Band gap
- AgBi3S5: 0.6 eV
- Ag2BaSiS4: 2.2 eV
- AgPbBiTe3: 0.28 eV
- AgLu(MoO4)2: 3.08 eV
- K2Ag2Sn2S6: 2.43 eV
- NaAg2: 0 eV
- Ag5Cd8: 0 eV
- Cs1.96K0.04AgBiBr6: 1.75 eV
- Ag3Sn: 0 eV
- Cs2AgF4: 2.2 eV